Measured properties

formula	unit cell (experimental)
FeC4Br2O4 (C2, 120 K)	18.77 Å³ per atom
Cu2ZnSn0.2Ge0.8Se4 (I-4)	a = 5.628 Å
SrNi12B6 (R-3m)	c = 7.455 Å
K2CdH4Se2O10 (P-1)	13.14 Å³ per atom
Ba4AgAuO6 (Cmcm)	a = 13.275 Å, b = 5.782 Å, c = 11.396 Å, 18.22 Å³ per atom
EuTe2 (I4/mcm, CuAl2-type tetragonal, 150 K)	a = 6.971 Å, c = 8.18 Å
CaNd7Fe8O24 (P1)	11.78 Å³ per atom
CdCuH8Cl4O4 (P-1, 299 K)	12.84 Å³ per atom
CH (C2/c, 120 K)	8.69 Å³ per atom
YPdCd (P-62m, powder)	a = 7.56 Å
MoP2 (Cmc21, powder)	a = 3.145 Å, b = 11.184 Å, c = 4.984 Å
Zn13Fe (C2/m)	a = 10.862 Å, b = 7.608 Å, c = 5.061 Å
C10H8Br2Cl2N2Pt (P21/c, 150 K)	a = 6.199 Å, b = 14.139 Å, c = 7.77 Å
Ba2La2Ni(WO6)2 (R-3, powder, 295 K)	a = 5.66 Å
SmFe4Cu3O12 (Im-3, 300 K)	a = 7.339 Å, 9.88 Å³ per atom
LiMn2O4 (Fd-3m, powder, cubic spinel)	a = 8.239 Å